NaFeAs (P4/nmm): Temperature of the tetragonal-to-orthorhombic structural transition on cooling, with 1.0% of the Fe in NaFeAs replaced by Co (down from 52 K in undoped crystals of the same study) | lab-measured | value 47 K
U2PN2 (P-3m1): Néel temperature (antiferromagnetic order) with all P replaced by As, in isostructural U2N2As; up from 363 K in unsubstituted U2N2P | lab-measured | value 403 K
In (I4/mmm, polycrystal): superconducting transition temperature of In with 2.524 at.% Sn (pure In: 3.40 K) | lab-measured | value 3.59 K
CrCuSe2 (R3m, polycrystal): Curie-Weiss temperature with all Se replaced by S, CuCrS2 (negative means net antiferromagnetic exchange), against +5 K in CuCrSe2 | lab-measured | value -110 K
Sr2FeO4 (I4/mmm, powder): Néel temperature, below which the Fe moments order as an incommensurate elliptical cycloidal spiral with k = (0.137, 0.137, 0), in zero field at ambient pressure | lab-measured | value 55.8 K
BaTiO3 (R3m): Temperature of the rhombohedral to orthorhombic ferroelectric transition of BaTiO3 with 5% of Ti replaced by Hf; raised from about 205 K in the undoped ceramic, so Hf stabilises the rhombohedral phase | lab-measured | value 260 K
Mn(BiTe2)2 (R-3m, film, 5 layers): Néel temperature of a five-septuple-layer MnBi2Te4 flake, ferromagnetic layers coupled antiferromagnetically (25 K in the bulk) | lab-measured | value 23 K
VTe2 (P-3m1): Charge-density-wave ordering temperature (trigonal 1T to monoclinic 1T'' with 3x1x3 double zigzag V chains, on cooling) with 13% of V replaced by Ti; about 250 K, lowered from about 475 K in undoped VTe2 | lab-measured | value 250 K
Mn3GaN (Pm-3m, film, 35 nm): Temperature of the ferromagnetic-like transition below which a net moment grows (ascribed to ferrimagnetic M-1 order coexisting with the triangular antiferromagnetic order), in a (001) film with about 0.3% biaxial strain (c/a = 0.9962, in-plane axes longer than the film normal) | lab-measured | value 200 K
Zr(MnSn)6 (P6/mmm, powder): Néel temperature (antiferromagnetic order) of ZrMn6Sn5.6In0.4, with In in place of 6.7% of the Sn; 580 K without In | lab-measured | value 551 K
SrO (Fm-3m): Critical (consolute) temperature of the solid-state miscibility gap in rock-salt Sr1-xCaxO, reached at Ca fraction x = 0.53 (+/-0.01); below it the solid solution unmixes into Sr-rich and Ca-rich rock-salt phases (+/-3 K) | lab-measured | value 1173 K
Cs(MnP)2 (I4/mmm, powder): Apparent antiferromagnetic (Neel) temperature of CsMn2P2 from the drop in magnetic susceptibility, the lowest of three transitions (64, 17 and 11 K) leading to the static C-type ground state; it is not the onset of order, since neutrons see C-type antiferromagnetic order up to at least 300 K | lab-measured | value 11 K
NaCN (Pmmn, powder): Ferroelastic ordering temperature of the CN axes (cubic to Immm, above the antiferroelectric Pmmn ground state) in pure NaCN, the reference for K substitution | lab-measured | value 288 K
LaB6 (Pm-3m, powder): Superconducting transition temperature of LaB6 with half of its La replaced by Y (La0.5Y0.5B6), uncertainty 0.1 K; it rises with Y content, from about 0.1 K quoted for pure LaB6 to 6.0 K measured for YB6 | lab-measured | value 1.6 K
Li (P63/mmc): Martensite start temperature Ms, at which bcc Li alloyed with 12 at.% Mg begins to transform spontaneously to the faulted hcp structure on cooling (uncertainty 10 K). Adding Mg raises Ms above that of pure Li, and this is the maximum over composition | lab-measured | value 130 K
Fe2O3 (R-3c, film, 89 nm, (0001) face): Morin temperature (canted easy-plane antiferromagnet above, easy-axis antiferromagnet below) of an 89 nm thick (0001) hematite film, in a 100 mT in-plane field; higher than about 125 K for a 19 nm film grown the same way and lower than 263 K for the bulk | lab-measured | value 205 K